Reported measurements

## GaSe (P-6m2, epsilon (2H) layered polytype, 294 K): E'(LO), dlnv/dP
Experimental results
value: 1.19 1e-2/GPa

## GaSe (P-6m2, epsilon (2H) layered polytype, 294 K): E'(TO), dlnv/dP
Experimental results
value: 1.76 1e-2/GPa